Band gap
- Bi₁₂SnO₂₀: 2.86 eV
- Sr₃Sc₂Cu₂Se₂O₅: 2.9 eV